| Compound | Energy gap (eV) |
|---|---|
| KCu₃S₂ | 1.46 |
| Cu2ZnSnS0.92Se3.08 | 1.19 |
| Na₂SrSiS₄ | 3.87 |
| Sr₁₈Ge₉O₅S₃₁ | 3.61 |